Laboratory data

| formula | unit cell, measured |
|---|---|
| SmSb2O4Cl (P4/ncc) | a = 7.871 Å |
| CdCu2GeSe3.72S0.28 (I-42m) | a = 5.739 Å, c = 11.033 Å |